[experimental] Sm2Fe14Co3 (R-3m): unit cell = a = 8.542 Å, c = 12.434 Å
[experimental] H8C3SN4O2 (P21/c, 100 K): unit cell = 10.12 Å³ per atom
[experimental] Fe2.771Mn0.203O4 (Fd-3m): unit cell = a = 8.423 Å
[experimental] CuIn2Se3I (F-43m): unit cell = a = 5.781 Å
[experimental] GdNiSn (Pnma, powder): unit cell = a = 7.199 Å, b = 4.464 Å, c = 7.677 Å
[experimental] NaMgInP2 (P-3m1): unit cell = a = 4.241 Å, c = 7.234 Å
[experimental] GaC6P5Cl5F5 (P21, 153 K): unit cell = 19.26 Å³ per atom
[experimental] Re2S2O13 (Pbcm, 153 K): unit cell = a = 7.154 Å, b = 7.162 Å, c = 16.855 Å, 12.70 Å³ per atom
[experimental] CsMnAs (P4/nmm, powder, 10 K): unit cell = c = 8.685 Å
[experimental] Ti0.778Zr0.28Al0.942 (P4/mmm): unit cell = c = 4.116 Å
[experimental] Rh3Mo (P63/mmc): unit cell = a = 5.456 Å, c = 4.35 Å
[experimental] ScMn6Ge6 (P6/mmm): unit cell = a = 5.177 Å, c = 8.084 Å
[experimental] CoC6O4N18H18Cl2 (P3, 298 K): unit cell = a = 9.413 Å, c = 6.151 Å, 9.63 Å³ per atom
[experimental] NdNiO3 (Pnma): unit cell = a = 5.38 Å, b = 7.606 Å, c = 5.388 Å, 11.02 Å³ per atom
[experimental] Ba2ZnUO6 (Fm-3m): unit cell = a = 8.397 Å
[experimental] NaCr(GeO3)2 (C2/c, powder, 10 K): unit cell = a = 9.907 Å, b = 8.833 Å, c = 5.454 Å
[experimental] La3VPbO8 (Cmcm, 293 K): unit cell = a = 5.886 Å, b = 17.938 Å, c = 7.908 Å, 16.06 Å³ per atom
[experimental] NbSn2 (Fddd): unit cell = a = 5.626 Å, b = 9.874 Å, c = 19.116 Å, 22.12 Å³ per atom
[experimental] LiGaO2 (I4/m): unit cell = a = 2.876 Å, c = 4.193 Å
[experimental] IrO2 (P42/mnm, powder): unit cell = a = 4.497 Å, c = 3.142 Å
[experimental] CrNi2 (Fm-3m): unit cell = a = 3.567 Å
[experimental] VS2 (P-3m1): unit cell = a = 3.23 Å
[experimental] TbHSe (P-6m2): unit cell = c = 3.907 Å
[experimental] C11H9Cl2O2 (C2/m, 100 K): unit cell = 10.70 Å³ per atom
[experimental] Dy2Si3Ni (P6/mmm): unit cell = a = 3.97 Å, c = 4.013 Å
[experimental] OsO4 (C2): unit cell = 16.43 Å³ per atom
[experimental] Cs2SnCl6 (Fm-3m, powder): unit cell = a = 10.355 Å
[experimental] BaTiO3 (Amm2): unit cell = a = 3.984 Å, b = 5.674 Å, c = 5.692 Å, 12.87 Å³ per atom
[experimental] KYbO2 (R-3m): unit cell = a = 3.4 Å
[experimental] Rb4B9S9 (P-1): unit cell = 22.12 Å³ per atom
[experimental] NbFeGe (Ima2, powder): unit cell = b = 11.189 Å
[experimental] CeAs (Fm-3m): unit cell = a = 6.06 Å, 27.82 Å³ per atom